Experimental results

## CuBiSeO (P4/nmm, polycrystal, 295 K): Decrease of the spacing along c between the Bi plane and the chalcogen plane when all the Se in BiCuSeO is replaced by S (BiCuSeO to BiCuSO; positive means closer)
Measured results
value: 4.5 %